Some typical values of the band-gap energy are 0.34 eV for PbTe0.45Se0.35S0.2 and 0.22 eV for Cd0.2945Hg0.7055Te.